Experiments find that PBr5 (Pbcm) has a unit cell of a = 5.62 Å, b = 16.91 Å, c = 8.29 Å, 32.8 Å³ per atom.
Experiment gives Pr2NiIrO6 (P21/c, powder, monoclinic ordered double perovskite, P21/n setting, 1.5 K) a unit cell of a = 5.47 Å, b = 5.67 Å, c = 7.79 Å.
Experiments find that NaMgF3 (Pnma, 4 K) has a unit cell of a = 5.48 Å, b = 7.63 Å, c = 5.33 Å, 11.1 Å³ per atom.
Experiment gives RbNd2CuS4 (Cmcm, 153 K) a unit cell of a = 4.08 Å, b = 13.95 Å, c = 13.96 Å.